For ZnIn₂Se₄, the gap is about 1.82 eV. CaMgZnN₂'s gap is 2.45 eV.